Table 1. Bandgap of some solids
Material	Eg (eV)
indium monophosphide	1.35
AsP	0.23